compound	unit cell (experimental)
YMnO3 (Pnma, powder, orthorhombic perovskite, Pbnm setting)	a = 5.26 Å, b = 5.85 Å, c = 7.36 Å
Sc2Mn2O7 (Fd-3m)	a = 9.59 Å
BaHgGeSe4 (Ama2, 153 K)	a = 11.26 Å, b = 11.03 Å, c = 6.68 Å
TaAlO4 (C2/m)	a = 12.13 Å, b = 3.78 Å, c = 6.45 Å
NbTeSe (P-3m1, 293 K)	a = 3.57 Å, c = 6.52 Å
CeGa6 (P4/nbm)	a = 6.05 Å, c = 7.67 Å, 20.1 Å³ per atom
Cd(SbO3)2 (P-31m, powder)	a = 5.24 Å, c = 4.8 Å
Y4Al2O9 (P21/c)	a = 7.38 Å, b = 10.47 Å, c = 11.12 Å
K2FeCoC6N6 (Fm-3m)	a = 10.08 Å, 16.0 Å³ per atom
Sr3FeMoO7 (I4/mmm, 295 K)	a = 3.93 Å, c = 20.43 Å
Cd4GeS6 (Cc, 293 K)	23.1 Å³ per atom
EuFe2P2 (I4/mmm, powder, tetragonal ThCr2Si2 type)	a = 3.82 Å